Table 4. Band gap of some solids
Material	Eg (eV)
sodium bromate (NaBrO₃)	4.85
Na₂GeSe₃	2.6